For UNi2In, the band gap is zero.

Uranous oxide (UO2) is a semiconductor. Its band gap is approximately 2.1 eV.

The band gap of uranium trioxide (UO3) is 2.3 eV.

UAsS has no band gap: it is a metal.

UPd2Al3 is a metallic conductor, and has no band gap.

The band gap of UCo2Ge2 is 0 eV, as it is metallic.